Some typical values of the band gap are 1.19 eV for Cu2ZnSnS0.92Se3.08, 0.24 eV for Pb0.97Sn0.03Se, 2.07 eV for Na3CuSnSe4, 0.5 eV for CuCrSnSe4, 1.5 eV for Ti(SnO2)2 and 0.9 eV for Cu2HgSnS4.